The band gap of UGa2 is 0 eV, as it is metallic.

Cu0.68Ga0.64Ge0.35S2 has a 2.3 eV band gap.

RuGa2's band gap is 0.42 eV.

Fe0.17ZrSe2 is a narrow-gap material whose band gap is 0.43 eV.

Consider BaFe1.79Se3, which has a band gap of around 0.3 eV.

For Bi2FeCrO6, the band gap is around 1.5 eV.

FePd3 is metallic, so its band gap is 0 eV.

FeGa2.724Al0.276 has a 0.42 eV band gap.

TlFeTe2 and PbFe0.5Nb0.5O3 have band gaps of 0.42 and 2.67 eV, respectively.